Na2Ti6O13 has a 3.5 eV band gap.

Fe2TiO4 is characterized by a band gap of around 2.12 eV.

FeTi has no band gap: it is a metal.

Sr0.95La0.05TiO3 is a wide-gap material with a band gap of about 3.02 eV.